Laboratory data

Sc5Ga3 (P63/mcm, give or take 0.021, by high-temperature direct synthesis calorimetry) | experimental | formation enthalpy -475 kJ/mol
Ba2Si (Pnma, powder) | experimental | formation enthalpy -107 kJ/mol
Mo5Si3 (I4/mcm, 298 K) | experimental | formation enthalpy -309.6 kJ/mol
NdOF (R-3m, powder, 298 K) | experimental | formation enthalpy -1202 kJ/mol
Co2Te3O8 (C2/c, powder, 298.15 K) | experimental | formation enthalpy -1514 kJ/mol
LaPb3 (Pm-3m, give or take 0.022, at 300 K, by direct isoperibol calorimetry) | experimental | formation enthalpy -229 kJ/mol
Cs2NaErCl6 (Fm-3m, ideal cryolite (elpasolite), cubic, 298 K) | experimental | formation enthalpy -2405 kJ/mol
CaO (Fm-3m, 298 K) | experimental | formation enthalpy -635 kJ/mol